It takes 0.16 eV to lift an electron across the bandgap of Cd0.2595Hg0.7405Te.

For Hg, the bandgap is zero.

How wide is the bandgap in Hg(CNO)2? It's approximately 4.4 eV.

How wide is the bandgap in Hg3S2Cl2? It's about 2.56 eV.

Hg3AsS4Br has a wider bandgap (2.43 eV) than HgS (2.0 eV).

Hg3Li has no bandgap: it is a metal.

HgBr2 has a 3.6 eV bandgap.

BaHgGeSe4 has a bandgap of 2.49 eV.

With a bandgap of 3.27 eV, CdHgC4(SN)4 is a wide-gap material.